| composition | band gap [eV], measured |
|---|---|
| ZrSSe (P-3m1, optical absorption) | 1.32 |
| TiS3 (P21/m, nanostructure, monoclinic, diffuse reflectance) | 0.94 |
| Pr0.05Ca0.95MnO3 (Pnma, film, 100 nm, optical absorption edge at room temperature) | 1.45 |
| Sr2ZnGe2S6O (P-421m, powder, diffuse reflectance, 295 K) | 3.3 |
| PbI2 (P-3m1, film, hexagonal, UV-Vis absorption) | 2.42 |
| Zn1.007Te0.945Sb0.049 (F-43m, film, optical transmission) | 2.13 |
| GaSb0.95Bi0.05 (F-43m, zinc blende alloy, FTIR transmittance / optical absorption, 300 K) | 0.54 |
| RbTb2CuSe4 (Cmcm, powder, diffuse reflectance) | 1.62 |
| V2Zn3O8 (Cmce, nanostructure, diffuse reflectance) | 3.21 |
| ZnIn2S4 (P63mc, powder, hexagonal, UV-Vis diffuse reflectance, 300 K) | 2.5 |
| PbTa4O11 (R3, powder) | 3.8 |
| Al2O3 (C2/m, film, reflection electron energy loss spectroscopy) | 6.91 |
| BaZrS3 (Pnma, ceramic, distorted perovskite, photoluminescence, 300 K) | 1.81 |
| RuAs2 (Pnnm, powder, temperature-dependent resistivity (thermal activation)) | 0.69 |
| BiOCl (P4/nmm, powder, tetragonal layered, UV-vis diffuse reflectance) | 3.52 |
| CrSiTe3 (R-3, layered rhombohedral R-3, UV-visible absorption, 300 K) | 0.4 |